Measured properties

- FePd3 (Pm-3m): Lowest Au fraction x on the Pd sites of atomically ordered Fe(Pd1-xAux)3 at which antiferromagnetic order with wave vector (0,0,1/2) is found (reported for 0.133 < x < 0.4; ferro- and antiferromagnetism coexist in part of the phase diagram): value (measured) 0.133 Au fraction x of Pd sites